CuSe3Br's bandgap is approximately 2.0 eV. With a bandgap of 2.29 eV, CuGaS1.5Se0.5 is a semiconductor.